How wide is the band gap in Hf3Fe(CuS4)2? It's about 0.22 eV.

Fe5Si3 has no band gap: it is a metal.

It takes approximately 2.05 eV to lift an electron across the band gap of FeNbO4.

Another example is TlFeTe2, with a band gap of around 0.42 eV.

What is the band gap of LaFe2As2? It has none, as it is a metal.

How wide is the band gap in Fe2SiS4? It's around 1.54 eV.